The band gap is 2.44 eV for Cs2TiAg2S4, 2.6 eV for S, 3.6 eV for Na2Zn2S3 and 1.41 eV for HgBi2S4.